Experimental results

Researchers measured K2NaAlF6 (Pa-3) and found that its unit cell is a = 8.09 Å, 13.2 Å³ per atom.
Researchers measured Ni0.46Au0.54 (Fm-3m, nanostructure) and found that its unit cell is a = 3.87 Å.
When NaBO2 (R-3c) is measured, the unit cell is a = 11.93 Å, c = 6.47 Å, 11.1 Å³ per atom.
When Cu0.01Bi2Te2S (R-3m) is measured, the unit cell is a = 4.25 Å, c = 29.61 Å.
Researchers measured FeS2 (Pa-3) and found that its unit cell is a = 5.42 Å.
Researchers measured Ca3.33Dy0.67Bi3 (I-43d, cubic anti-Th3P4, 200 K) and found that its unit cell is a = 9.55 Å.
Researchers measured CsLaP4O12 (P21, 293 K) and found that its unit cell is 16.2 Å³ per atom.
When Ba2Mn2Sb2O (P63/mmc) is measured, the unit cell is a = 4.71 Å, c = 20.04 Å, 27.5 Å³ per atom.